Laboratory data

composition, source, unit cell
"CoFeMnAl (F-43m, 300 K)", experimental, a = 5.79 Å
Fe3Se4 (C2/m), experimental, b = 3.54 Å
"As2H16C3N2O8 (C2/c, 293 K)", experimental, 8.5 Å³ per atom
"Er0.75Y0.25FeO3 (Pnma, 295 K)", experimental, a = 5.59 Å
"C3H2P2NCl4 (P21/c, 100 K)", experimental, 18.6 Å³ per atom
Sr2P2S6 (P21/c), experimental, "a = 6.64 Å, b = 7.56 Å, c = 11.4 Å"
"C7H7NNiO6 (P-1, 293 K)", experimental, 9.7 Å³ per atom
"GaAsO4 (P3121, 173 K)", experimental, "a = 4.99 Å, c = 11.38 Å, 13.6 Å³ per atom"
"Fe1.3Al0.7 (Pm-3m, 295 K)", experimental, a = 2.89 Å
"C4H6N4O3S2 (P-1, 100 K)", experimental, "a = 5.28 Å, b = 8.93 Å, c = 9.35 Å"
"P (Cmce, orthorhombic black phosphorus (A17), Cmce setting)", experimental, "a = 3.32 Å, b = 10.48 Å, c = 4.38 Å"
"BaMg2Si2O7 (C2/c, powder, 295 K)", experimental, "a = 7.24 Å, b = 12.71 Å, c = 13.75 Å"